Take the gap of CuTlTe2 to be approximately 0.9 eV. Hg2TeBr3 has a wider gap (2.03 eV) than MnZnTe2 (2.0 eV). For BeTe, the gap is 2.8 eV.